Band gap
- Pu3S4: 0.5 eV
- Cu2SrSiS4: 3.04 eV
- NaIn5S8: 2.4 eV
- Rb3Ta2AsS11: 2.21 eV
- SnTaS2: 0 eV
- Cu2ZnSn0.3Ge0.7S4: 1.98 eV